Table 4. Gap of some solids
Material	E_g (eV)
In2Se3 (R3m)	1.35
PrLuSe3	1.56